Laboratory data

According to lab measurements, CsNaTiO3 (Cmcm, powder) has a unit cell of c = 5.63 Å.
In the laboratory, GaPd2 (Pnma) shows a unit cell of a = 5.49 Å, b = 4.06 Å, c = 7.81 Å, 14.5 Å³ per atom.
According to lab measurements, PbMoO4 (I41/a, powder) has a unit cell of a = 5.44 Å, c = 12.11 Å.
In the laboratory, MnAlCu2 (Fm-3m) shows a unit cell of a = 5.95 Å, 13.2 Å³ per atom.
In the laboratory, NH4As4O6Br (P6/mmm) shows a unit cell of a = 5.26 Å, c = 9.15 Å.
According to lab measurements, Ti6O11 (P-1) has a unit cell of 10.6 Å³ per atom.
In the laboratory, In3GeTe4 (Fm-3m) shows a unit cell of a = 6.06 Å.
According to lab measurements, NiH14C6N8O2 (P21/c, 100 K) has a unit cell of 9.0 Å³ per atom.